For Sr3Al2O6, the bandgap is 6.3 eV.

AlPO4 has a bandgap of 8.1 eV.

AlTh2 has a bandgap of 0 eV. It is a metal.

TaAl3 is a metal (E_g = 0 eV).

The bandgap of AlRu is 0 eV, as it is metallic.

Take the bandgap of AlN to be 6.2 eV.